Laboratory data

According to lab measurements, K2MnS2 (Ibam, give or take 2, heat capacity shows two transitions, at 16 and 18 K, by neutron diffraction, on a powder) has a Néel temperature of 16 K.

In the laboratory, Ni2ScSbO6 (R3, by magnetometry, on a polycrystal) shows a Néel temperature of 60 K.

According to lab measurements, SmRuAsO (P4/nmm, of the Sm moments, from heat capacity, resistivity and susceptibility, on a polycrystal, for Sm) has a Néel temperature of 4.5 K.

In the laboratory, LuVO3 (Pnma, by magnetometry and heat capacity, on a single crystal) shows a Néel temperature of 109 K.

In the laboratory, GeV4S8 (Imm2, from the heat capacity on cooling, on a single crystal) shows a Néel temperature of 14.6 K.

According to lab measurements, Ni12P7Tb2 (P-6, of the Tb moments, by magnetometry and neutron diffraction, on a powder, for Tb) has a Néel temperature of 12.5 K.

According to lab measurements, CeGa6 (P4/nbm) has a Néel temperature of 1.7 K.

In the laboratory, Cu2MnGeS4 (Pmn21, of the Mn moments, for Mn) shows a Néel temperature of 8.3 K.

According to lab measurements, NdB4 (P4/mbm, by resistivity, on a single crystal) has a Néel temperature of 17 K.

According to lab measurements, ErPtGe (Pnma, by neutron diffraction or magnetometry) has a Néel temperature of 4.1 K.

According to lab measurements, CaCu3Ti4O12 (Im-3, of the Cu moments, by magnetic susceptibility, on undoped and lightly doped polycrystals, for Cu) has a Néel temperature of 25.5 K.

According to lab measurements, Ag2Ge2Nd (I4/mmm, by magnetic susceptibility, on a single crystal) has a Néel temperature of 2 K.